$E_g$(gallium orthotantalate) = 4.61 eV.

Ta4Pd3Te16 has no band gap: it is a metal.

Take the band gap of Ta0.5Hf0.5N0.5O1.5 to be about 2.27 eV.

RhTa has a band gap of 0 eV. It is a metal.